NaH3(SeO3)2 is characterized by a gap of around 4.95 eV.

Take the gap of Na0.35K0.65AsSe2 to be 2.01 eV.

What is the gap of Na2MnGe2Se6? It is 1.93 eV.

NaLiZnS2 possesses a gap of approximately 3.41 eV.